Table 2. Energy gap of some solids
Material	E_g (eV)
Cd0.9766Zn0.0234Te	1.51
Tl₅Te₃	0